Experimental results

## CaSi2O5 (C2/c)
Experimental results
unit cell: c = 6.543 Å